LiInTe2
Forbidden gap: 1.5 eV

Ca2InSbO6
Forbidden gap: 4.5 eV

Cu0.2Ag0.8InTe2
Forbidden gap: 0.93 eV

Eu3InP3
Forbidden gap: 0.5 eV

InAs
Forbidden gap: 0.36 eV

UPd2In
Forbidden gap: 0 eV

InP
Forbidden gap: 1.35 eV

In2S3
Forbidden gap: 2.0 eV

InMo6Se8
Forbidden gap: 0 eV

In2FeS3.6Se0.4
Forbidden gap: 1.33 eV